RbPSe3 (P3121, 100 K) was studied experimentally, and its unit cell equals a = 7.298 Å, c = 19.002 Å, 29.22 Å³ per atom. Ho3Rh2In4 (P-6, powder) was studied experimentally, and its unit cell equals a = 7.805 Å, c = 3.736 Å. V (Im-3m) was studied experimentally, and its unit cell equals a = 3.027 Å, 13.86 Å³ per atom. As measured, H3C2O (P21/c, 180 K) is found to have a unit cell of 8.96 Å³ per atom. PrNi5 (P6/mmm) was studied experimentally, and its unit cell equals c = 3.976 Å. Dy2Be2GeO7 (P-421m) was studied experimentally, and its unit cell equals a = 7.428 Å, c = 4.809 Å, 11.06 Å³ per atom. H13C4SN3O3 (P21/c, 150 K) was studied experimentally, and its unit cell equals 8.67 Å³ per atom. C10H8CdCl2N2 (C2/c, 293 K) was studied experimentally, and its unit cell equals 11.91 Å³ per atom. ZnIn2S4 (R3m) was studied experimentally, and its unit cell equals a = 3.87 Å, c = 74.15 Å, 22.90 Å³ per atom. LiCuSbO4 (Cmc21, powder, orthorhombic edge-sharing CuO6 chain structure) was studied experimentally, and its unit cell equals a = 5.743 Å, b = 10.869 Å, c = 9.73 Å. As measured, Nd4Se3O4 (Amm2) is found to have a unit cell of c = 12.825 Å. As measured, RbAg2SbS4 (P3221) is found to have a unit cell of a = 6.63 Å, c = 16.7 Å. As measured, NiH23C6SN3O7 (P-1, 293 K) is found to have a unit cell of 8.39 Å³ per atom. Ni10SnP3 (P-3m1) was studied experimentally, and its unit cell equals a = 7.674 Å, c = 9.621 Å, 11.68 Å³ per atom. As measured, NiRu (P63/mmc) is found to have a unit cell of a = 2.607 Å, c = 4.197 Å. V2Fe2PbO8F2 (C2/m) was studied experimentally, and its unit cell equals 13.29 Å³ per atom. EuBRh3 (Pm-3m) was studied experimentally, and its unit cell equals a = 4.188 Å, 14.69 Å³ per atom. Al9Ir2 (P21/c) was studied experimentally, and its unit cell equals a = 6.378 Å. As measured, CH3NH3Pb0.39Sn0.61I3 (I4cm, tetragonal perovskite) is found to have a unit cell of a = 8.82 Å, c = 12.64 Å. EuTiO3 (Pm-3m, powder, 295 K) was studied experimentally, and its unit cell equals a = 3.908 Å. SbO2 (C2/c) was studied experimentally, and its unit cell equals a = 12.057 Å, b = 4.835 Å, c = 5.384 Å. As measured, YbPt3 (Pm-3m) is found to have a unit cell of a = 4.055 Å, 16.67 Å³ per atom. EuFe2(As0.71P0.29)2 (I4/mmm, tetragonal ThCr2Si2-type) was studied experimentally, and its unit cell equals c = 11.883 Å. GeBi2Te4 (R-3m, powder) was studied experimentally, and its unit cell equals a = 4.328 Å, c = 41.358 Å. As measured, Na2SrV3O9 (P21/c) is found to have a unit cell of 13.54 Å³ per atom. As measured, AgC6O3N3H4 (P-1, 153 K) is found to have a unit cell of 10.12 Å³ per atom. NO (P21/c) was studied experimentally, and its unit cell equals b = 3.96 Å. As measured, Li2CaSi (Pmmn, 295 K) is found to have a unit cell of a = 5.75 Å, b = 4.624 Å, c = 6.343 Å. As measured, BaFe2As1.26P0.74 (I4/mmm, 10 K) is found to have a unit cell of c = 12.724 Å. C3H9O2N2Cl (P21, 293 K) was studied experimentally, and its unit cell equals 9.47 Å³ per atom. As measured, C14H18CoN2O5 (P1, 160 K) is found to have a unit cell of 11.27 Å³ per atom. La0.99Sr0.01GaO3 (Pnma) was studied experimentally, and its unit cell equals b = 7.771 Å.